Laboratory data

- ZrO2 (P42/nmc, polycrystal, 2584 to 2983 K): Mean linear thermal expansion coefficient of pure ZrO2 in the cubic fluorite phase (the phase that tetragonal P42/nmc turns into on heating), from 2311 to 2710 °C; positive means expansion on heating; uncertainty ±0.3e-5 1/K. This is the cubic phase's own value, not a difference between phases: value (experimental) 1.2 1e-5 1/K
- ZnO (P63mc, polycrystal, 298 K): Volume thermal expansion coefficient after the change from wurtzite to rocksalt: the rocksalt phase's own value at 298 K and ambient pressure, about three times wurtzite's 1.57e-5 1/K: value (experimental) 4.77 1e-5 1/K